RhAsSb is a narrow-gap material. Its band gap is about 0.4 eV. The accepted value for the band gap of KHgSb is about 0.2 eV.